With a band gap of about 3.44 eV, cadmium gallium sulfide (CdGa2S4) is a wide-gap material. The band gap of Zn5CdSe6 (2.43 eV) is narrower than that of cadmium tellurite (CdTeO3) (3.9 eV). With a band gap of about 2.5 eV, EuCdGeS4 is a semiconductor. With a band gap of 3.15 eV, Li2CdGeS4 is a wide-gap material. Cs2Cd3Te4 has a band gap of 2.45 eV. How wide is the band gap in Cd0.95Mn0.05Te? It's 1.66 eV. Going from AgCd2GaSe4 to C2H8CdI2N4S2, the band gap rises from 1.7 eV to 3.83 eV. Cadmium chromium sulfide (CdCr2S4) possesses a band gap of approximately 1.6 eV.